Cs2HgGe3S8 possesses a band gap of 3.27 eV.

BaHgSnS4 is a semiconductor with a band gap of about 2.77 eV.

The conduction band of Cu2HgGeS4 lies 1.6 eV above its valence band.

Another example is Hg3Te2UCl6, with a band gap of about 2.6 eV.

Take the band gap of Cd0.2595Hg0.7405Te to be about 0.16 eV.

CsHgBr3 has a 3.0 eV band gap.